Values from experiment

[measured] LiInSe2 (Pna21, powder, along a, 303 to 703 K): linear thermal expansion coefficient = 8.1 10⁻⁶/K
[measured] Sc2O3 (Ia-3, 295 K): linear thermal expansion coefficient = 6.7 10⁻⁶/K
[measured] RbCl (Fm-3m, 295 K): linear thermal expansion coefficient = 40 10⁻⁶/K
[measured] Nb2AlC (P63/mmc, powder, in the basal plane, 298 to 1073 K): linear thermal expansion coefficient = 8.8 10⁻⁶/K